Experimental results

| compound | value [kbar], measured |
|---|---|
| SiO2 (Cc): Approximate hydrostatic pressure at which monoclinic (Cc, MC-type) tridymite transforms on compression at room temperature to orthorhombic-lattice PO-10 tridymite; the change reverses on decompression (pressure accuracy 1.5 kbar) | 5 |
| HgSe (F-43m, powder): Approximate pressure up to which the zinc-blende phase persists at room temperature, before turning to cinnabar, with about 20% of the Hg in HgSe replaced by Zn; Zn raises it from about 7.5 kbar in pure HgSe | 20 |
| ReO3 (Pm-3m, powder): Lowest measured pressure at which compressed ReO3 (Pm-3m at ambient pressure) was found in the tilted cubic Im-3 structure, which it keeps up to the 27.4 kbar reached | 7.3 |
| InSe (R3m, layered to NaCl-type, 300 K): layered semiconductor to metallic NaCl-type phase, from resistivity drop on upstroke | 105 |
| Ba (Im-3m, 295 K): Equilibrium pressure of the bcc (Ba I) to hcp (Ba II) transition at 22 °C, at which the two phases have equal Gibbs energy; bcc is stable below it and hcp above (uncertainty ±0.5 kbar) | 55 |
| MnSi (P213, B20 cubic): suppression of helimagnetic order (T_C tends to zero) | 14.6 |
| HgS (F-43m, powder, 923 K): Pressure at which zinc-blende HgS with 2.8% of the Hg replaced by Co turns into the cinnabar phase on loading at 650 degC | 17 |
| K (Im-3m, 295 K): Pressure at which potassium changes from bcc (K-I) to fcc (K-II) at room temperature; fcc is the stable phase above it, up to the next transition at 188 kbar | 114 |